Values from experiment

- Na(SnAs)2 (R-3m, in the basal plane, 295 K): resistivity (measured) 170 μΩ cm
- LiC6 (P6/mmm, film, in the basal plane, 295 K): resistivity (measured) 3.1 μΩ cm
- CsOs2O6 (Fd-3m, 300 K): resistivity (measured) 410 μΩ cm
- FeGe2 (I4/mcm, along c, 295 K): resistivity (measured) 167 μΩ cm
- Y3Rh (Pnma, polycrystal, 300 K): resistivity (measured) 300 μΩ cm
- YB2 (P6/mmm, 300 K): resistivity (measured) 39 μΩ cm
- LiV2O4 (Fd-3m, 295 K): resistivity (measured) 300 μΩ cm
- VAs2 (C2/m, 300 K): resistivity (measured) 78 μΩ cm
- Ta (Im-3m, 273 K): resistivity (measured) 12 μΩ cm
- ThGa4Co (Cmcm, along c, 300 K): resistivity (measured) 35 μΩ cm
- Al2Mo3C (P4132, polycrystal, 295 K): resistivity (measured) 190 μΩ cm
- ZrC (Fm-3m, 295 K): resistivity (measured) 43 μΩ cm